The accepted value for the bandgap of SmTaO₄ is 3.68 eV.

Going from Sm₂Te₃ to Sm₂Mn₃Sb₄S₁₂, the bandgap rises from 0.7 eV to 1.5 eV.

How wide is the bandgap in Sm₂O₃? It's 5.0 eV.

SmMo₆Se₈ has a bandgap of 0 eV. It is a metal.

With a bandgap of about 1.2 eV, IrSi₃As₃ is a semiconductor.